Another example is Ce4Se3O4, with a band gap of 1.69 eV.

How wide is the band gap in SnS0.83Se1.17? It's about 1.53 eV.

The valence and conduction bands of AgFeSe2 are separated by approximately 0.23 eV.

What is the band gap of Gd2SnSe5? It is 1.7 eV.